Table 9. Band gap of some solids
Material	Eg (eV)
barium metaniobate	3.77
barium fluoride	10.59
Ba1.812H2.618Br	3.1
BBO (BaB2O4)	6.2
Ba3Ge2O4Te3	2.08
Ba3N	0